For Cu₂CdGeS₄, Eg = 2.05 eV.

Eg(BaCd₂P₂) = 1.46 eV.